Si₂Sb₂Te₅
Band gap: 0.62 eV

Te₂Pd
Band gap: 0 eV

Nb₃Te₄
Band gap: 0 eV

ZnSe0.91Te0.09
Band gap: 2.42 eV